Values from experiment

composition & method & band gap [eV] \\
\hline
ScNbO4 (P2/c, powder, monoclinic wolframite-type, UV-vis diffuse reflectance) & experiment & 4.8 \\
Sb2Te3 (R-3m, rhombohedral tetradymite-type, tunnelling spectroscopy, 4.2 K) & experiment & 0.26 \\
Al7Sb3As4 (F-43m, photocurrent spectrum) & experiment & 1.64 \\
Lu2EuSe4 (Pnma, optical) & experiment & 1.7 \\
TmCrO3 (Pnma, powder, UV-Vis diffuse reflectance) & experiment & 3.29 \\
OsP2 (Pnnm, powder, diffuse reflectance, 298 K) & experiment & 1.13 \\
CaTaO2N (Pnma, diffuse reflectance) & experiment & 2.48 \\
ScV0.2P0.8O4 (I41/amd, diffuse reflectance, 295 K) & experiment & 4.18 \\
CuIn0.75Al0.25Se2 (I-42d, optical transmission) & experiment & 1.2 \\
CuSbS2 (Pnma, powder, diffuse reflectance) & experiment & 1.4 \\
CdCu2SnS4 (I-42m) & experiment & 1.38 \\
BaS (Fm-3m, film, optical absorption) & experiment & 3.78 \\
BiSI (Pnma, nanostructure, orthorhombic, diffuse reflectance) & experiment & 1.53 \\
Zn2TaN3 (P63mc, UV-Vis absorption) & experiment & 2.4 \\
BiO2 (C2/c, powder) & experiment & 2.0 \\
CuSbSe2 (Pnma, powder, diffuse reflectance) & experiment & 1.04 \\
BN (P63/mmc, few layer, 3 layers, hexagonal, trilayer, scanning tunnelling spectroscopy, 4.7 K) & experiment & 6.2 \\
Sn3O4 (P21/c, powder, UV-vis diffuse reflectance) & experiment & 2.46 \\
Sr2TiO4 (I4/mmm, film, 50 nm, ellipsometry) & experiment & 3.48 \\
KSbP2S6 (P21, powder, UV-vis diffuse reflectance, 295 K) & experiment & 2.9 \\
CsYCdSe3 (Cmcm, (001) face, single-crystal optical absorption) & experiment & 2.54 \\
BiSCl (Pnma, nanostructure, diffuse reflectance) & experiment & 1.91 \\
Cd0.975Ni0.025S (P63mc, film, optical absorption) & experiment & 2.43 \\
SiP (Cmc21) & experiment & 1.71 \\
ZnO (P63mc, film, optical absorption, 295 K) & experiment & 3.33 \\
P (P2/c, violet phosphorus, monoclinic, micro optical absorption (reflectance)) & experiment & 1.78 \\
La2Sn2O7 (Fd-3m, film, spectroscopic ellipsometry) & experiment & 4.2 \\
Lu0.5Tm0.5VO4 (I41/amd, diffuse reflectance) & experiment & 3.66 \\
YTiO3 (Pnma, film, 10 nm, Photoluminescence) & experiment & 1.5 \\
NbCuO3 (C2/m) & experiment & 2.0 \\
B (R-3m, EELS) & experiment & 2.15 \\
K2PtI6 (P4/mnc, powder) & experiment & 1.36 \\